Consider CsPbCO3F, which has a forbidden gap of 4.15 eV. Zn0.9Ga0.1N0.1O0.9 has a forbidden gap of 2.82 eV. The valence and conduction bands of Ce4Se3O4 are separated by 1.69 eV. The forbidden gap of AgNb0.35Ta0.65O3 is around 3.0 eV. Sr2MgSi2O7 is characterized by a forbidden gap of 7.0 eV. NaInO2 is a wide-gap material with a forbidden gap of 3.9 eV. With a forbidden gap of 2.85 eV, Bi2O3 (α) is a semiconductor. LaNbO4 is a wide-gap material. Its forbidden gap is around 4.35 eV. PbSeO3 possesses a forbidden gap of 3.17 eV. The forbidden gap of NdCoAsO is 0 eV, as it is metallic.